Ba2SnS5
Band gap: 2.38 eV

SrHgSnS4
Band gap: 2.72 eV

SnSe2
Band gap: 1.0 eV

La2Sn2O7
Band gap: 4.5 eV

Ce3Sn
Band gap: 0 eV

FeSn
Band gap: 0 eV

Zr5Sn3
Band gap: 0 eV

Cu2HgSnS4
Band gap: 0.9 eV

Pb0.8Sn0.2Te
Band gap: 0.2 eV

Cu6Sn5
Band gap: 0 eV